Table 2. Energy gap of some solids
Material	$E_g$ (eV)
NiTe2	0
LiGaTe2	2.31
YCuTe2	0.6
Nb3Te	0